What is the band gap of SbTa3? It has none, as it is a metal.

BaMn2Sb2 is a narrow-gap material with a band gap of 0.41 eV.

The accepted value for the band gap of GaSb is around 0.7 eV.

The valence and conduction bands of Bi(SbTe2)3 are separated by 0.17 eV.

Take the band gap of Cs3Bi0.8Sb1.2Br9 to be 2.45 eV.

BiSnSbO6 has a 2.83 eV band gap.